Reported measurements

formula & method & highest zone-centre phonon [cm⁻¹] \\
\hline
Si0.29Ge0.71 (Fd-3m, 295 K) & experiment & 474 \\
C5H9NO3S (P1) & experiment & 3390 \\
Ta3N5 (Cmcm, film, orthorhombic Ta3N5, 300 K) & experiment & 910 \\
ScTa(PbO3)2 (Fm-3m) & experiment & 823 \\
SiC (F-43m, 3C (beta, cubic zinc blende)) & experiment & 795.9 \\
GaSe (P-6m2, few layer, 3 layers, layered hexagonal, trilayer, 300 K) & experiment & 308 \\
BaMn2As2 (I4/mmm, tetragonal ThCr2Si2-type, 300 K) & experiment & 230 \\
RbKPdC2 (P-3m1) & experiment & 1842 \\
Mg2Si (Fm-3m, at 300 K) & experiment & 267 \\
PdS2 (Pbca, film, 10 nm) & experiment & 482 \\
Ga2O3 (C2/m, monoclinic beta, 293 K) & experiment & 766.9 \\
Cu2CdGeS4 (Pmn21, powder, 295 K) & experiment & 388 \\
BaS2 (C2/c, nanostructure) & experiment & 474 \\
YVO4 (I41/a) & experiment & 829.4 \\
BiTe (P-3m1, film) & experiment & 128 \\
FeSb2 (Pnnm, orthorhombic Pnnm, 295 K) & experiment & 269 \\
SrS2 (C2/c, nanostructure) & experiment & 474 \\
Rb2La2Ti3O10 (I4/mmm, powder) & experiment & 867 \\
Ag2SeO3 (P21/c, powder) & experiment & 757 \\
MnO (Fm-3m, antiferromagnetic, rhombohedrally distorted rocksalt, 5 K) & experiment & 292 \\
NaAgC2 (P4/mmm, powder) & experiment & 1965 \\
Mg(GaO2)2 (Fd-3m) & experiment & 752.2 \\
Sb2Te3 (R-3m, rhombohedral layered tetradymite type, 300 K) & experiment & 165.3 \\
MnS2 (Pa-3, powder, pyrite) & experiment & 480 \\
TaAs2 (C2/m, monoclinic, 10 K) & experiment & 286.3 \\
C3H4N2O (P212121) & experiment & 3119 \\
Ge0.94Sn0.06 (Fd-3m, diamond-type random alloy) & experiment & 295.4 \\
Ag3VO4 (C2/c, powder, 295 K) & experiment & 822 \\
TiO2 (I41/amd, nanostructure) & experiment & 638.7 \\
SrWO4 (I41/a) & experiment & 921 \\
LaAlGe (I41md, body-centred tetragonal, 300 K) & experiment & 353 \\
As (R-3m) & experiment & 255.7 \\